Table 8. Gap of some solids
Material	Eg (eV)
CuBi(PSe₃)₂	1.2
AgAlP₂Se₆	2.42
CdTl₂Se₄	0.84
CsCdSmSe₃	2.47
CsZnYSe₃	2.41
Ag₃AuSe₂	0.9